Calcium gallium sulfide (CaGa₂S₄) exhibits a gap of 4.2 eV.

For manganese thiogallate, E_g = 3.47 eV.